Experimental results

composition	value (experimental) [mole fraction of CuInS2]
CuSbS2 (Pnma, polycrystal): Solubility limit of In on the Sb site of chalcostibite CuSbS2: the largest x in CuSb(1-x)In(x)S2 after annealing at 683 K and cooling to room temperature; any more In separates as chalcopyrite CuInS2	0.038